Reported measurements

Yb2O3 (Ia-3, film, cubic bixbyite, UV-vis transmittance) by measurement -> optical gap 5.48 eV
KZn2BO3Br2 (R32, UV absorption (cutoff) edge) by measurement -> optical gap 5.93 eV
MoO3 (Pnma, roughly, taking the gap as indirect, at an unstated temperature, by diffuse reflectance, on a nanocrystalline film) by measurement -> optical gap 3.2 eV
Y2SiO5 (C2/c, lowest exciton peak in synchrotron excitation spectrum of intrinsic luminescence, 8 K) by measurement -> optical gap 6.69 eV
CeSF (P4/nmm, at an unstated temperature, by optical spectroscopy) by measurement -> optical gap 2.08 eV
CsGdZnTe3 (Cmcm, at an unstated temperature, by optical absorption, on a single crystal) by measurement -> optical gap 2.13 eV
Si3(BiO3)4 (I-43d, transmission cut-off wavelength) by measurement -> optical gap 4.35 eV
PbTe0.9988I0.0012 (Fm-3m, diffuse reflectance (DRIFTS), 295 K) by measurement -> optical gap 0.32 eV